Some typical values of the energy gap are 3.6 eV for KTiNbO5, 3.6 eV for SrTi(PO4)2, 1.8 eV for Sr2Ti0.6Mn0.4O4, 3.9 eV for La4Ti3O12, 0 eV for Ti2AlN and 1.82 eV for TiSnO3.